SiP₂
Energy gap: 2.0 eV

U₃Si
Energy gap: 0 eV

TiSi₂
Energy gap: 0 eV

Cu₂CdSiS₄
Energy gap: 2.45 eV

Ir₄Lu₅Si₁₀
Energy gap: 0 eV

Rh₄Sc₅Si₁₀
Energy gap: 0 eV